Band gap
- NdCoAsO: 0 eV
- Li₂CoSn₃S₈: 1.36 eV
- Co₃Th₇: 0 eV
- Co₂B: 0 eV
- Co₃Si: 0 eV
- CoC₂(SN)₂: 3.2 eV
- Zr₂Co: 0 eV
- UCoGa: 0 eV
- Y₃Co: 0 eV
- Pd0.5Co0.5: 0 eV